Reported measurements

C7H8ClCuN3O2 (P-1, 193 K) | measured | unit cell 10.04 Å³ per atom
Cs3NaPb4 (Cmcm) | measured | unit cell a = 7.267 Å, b = 17.282 Å, c = 11.074 Å, 43.46 Å³ per atom
C (Fd-3m) | measured | unit cell a = 3.567 Å, 5.67 Å³ per atom
LuSi2 (P6/mmm) | measured | unit cell a = 3.74 Å, c = 4.04 Å, 16.31 Å³ per atom
BaCeC2O6F (R-3m) | measured | unit cell a = 5.072 Å, c = 38.46 Å, 12.98 Å³ per atom
HgC2O2F3 (C2/c) | measured | unit cell 14.75 Å³ per atom
FeBr2 (P-3m1, 293 K) | measured | unit cell a = 3.776 Å, c = 6.227 Å, 25.63 Å³ per atom
Na2Sn2C3O6F3 (P-1, 293 K) | measured | unit cell 13.95 Å³ per atom
C5H3O3NS (Pna21, 100 K) | measured | unit cell a = 11.418 Å, b = 13.954 Å, c = 3.853 Å, 11.80 Å³ per atom
Fe3O4 (Pbcm, 293 K) | measured | unit cell a = 2.82 Å, b = 9.438 Å, c = 9.382 Å, 8.92 Å³ per atom
Al2Pt (Fm-3m) | measured | unit cell a = 5.91 Å, 17.20 Å³ per atom
Cu2MnGeSe4 (Pmn21) | measured | unit cell c = 6.572 Å
Dy3Co3.25Al0.75 (Cmcm, 295 K) | measured | unit cell a = 4.079 Å, b = 10.084 Å, c = 12.959 Å
C3H7O2NS (P21/c, 298 K) | measured | unit cell 9.97 Å³ per atom
HgPt (P4/mmm) | measured | unit cell a = 2.971 Å, c = 3.825 Å, 16.88 Å³ per atom
SrMg2 (P63/mmc) | measured | unit cell a = 6.439 Å, c = 10.494 Å, 31.40 Å³ per atom
ZrTe2 (P-3m1) | measured | unit cell a = 3.946 Å, c = 6.624 Å
PuNi2 (Fd-3m) | measured | unit cell a = 7.141 Å
YO (Fm-3m, polycrystal) | measured | unit cell a = 4.872 Å
SrTiN2 (P4/nmm, powder) | measured | unit cell a = 3.88 Å, c = 7.699 Å
HgBr (I4/mmm) | measured | unit cell a = 4.65 Å, c = 11.1 Å, 30.00 Å³ per atom
Ce3TaCl3O6 (P63/m) | measured | unit cell a = 9.317 Å, c = 5.356 Å, 15.49 Å³ per atom
FePd (P4/mmm) | measured | unit cell c = 3.714 Å
C3H7O3N2 (P21/c, 200 K) | measured | unit cell 9.32 Å³ per atom
S (P2/c) | measured | unit cell 26.21 Å³ per atom
CeSbRh (Pnma, 293 K) | measured | unit cell a = 7.416 Å, b = 4.618 Å, c = 7.858 Å, 22.42 Å³ per atom
NaZr2BiO6 (P21/m) | measured | unit cell a = 5.696 Å, b = 8.166 Å, c = 5.79 Å
ZnP2O6 (Cc, 293 K) | measured | unit cell 13.17 Å³ per atom
Na7Al2B13H4O28 (C2/c, 293 K) | measured | unit cell 10.28 Å³ per atom
Ta2Co3Ga (P63/mmc) | measured | unit cell a = 4.861 Å
C15H14S (P-1, 123 K) | measured | unit cell 9.23 Å³ per atom
PrCoO3 (Pm-3m) | measured | unit cell a = 3.78 Å, 10.80 Å³ per atom